{"formula": "Li2Cu(WO4)2 (P-1, powder)", "source": "experimental", "unit cell": "a = 4.96 Å, b = 5.49 Å, c = 5.88 Å"}
{"formula": "CsNaH6C6O7 (C2, 300 K)", "source": "experimental", "unit cell": "12.6 Å³ per atom"}